| Material | Eg (eV) |
|---|---|
| Cu₂PbO₂ | 1.7 |
| NaCu₂O₂ | 2.25 |
| LaCu₅ | 0 |
| Au₃Cu | 0 |